$E_g$(strontium yttrium tantalate (Sr₂YTaO₆)) = 4.7 eV.

(Al0.11Ga0.89)2O3's bandgap is around 4.88 eV.

Mg(SbO₃)₂ possesses a bandgap of about 4.05 eV.

LaOCuS is known to have a bandgap of around 3.1 eV.

The conduction band of BaNbO(IO₃)₅ lies 3.64 eV above its valence band.

For samarium dititanate, the bandgap is 3.5 eV.